Reported measurements

formula	standard entropy (experimental) [J/(mol K)]
Cs2CO3 (P21/c, 298.15 K)	204
CoCr2O4 (Fd-3m, 298.15 K)	135